E_g(K3Ta3B2O12) = 4.0 eV. CoTa3S6 has no band gap: it is a metal. The band gap of LiNb0.11Ta0.89O3 is 4.01 eV. Consider NaTaO3, which has a band gap of 4.0 eV.